The band gap of Al2Ag2Bi2S3Cl8 (2.2 eV) is narrower than that of AgZnPS4 (2.76 eV). AgCd2GaSe4 is characterized by a band gap of 1.7 eV. The accepted value for the band gap of KAg3Se2 is approximately 1.0 eV. Rb2AgPS4 has a 2.6 eV band gap. TaAgSe2O7 has a 3.55 eV band gap. What is the band gap of K2Ag2GeSe4? It is 2.0 eV. How wide is the band gap in CsZnAgS2? It's approximately 2.12 eV. Take the band gap of AgAlP2Se6 to be about 2.42 eV. Ag2O is a semiconductor whose band gap is 1.2 eV.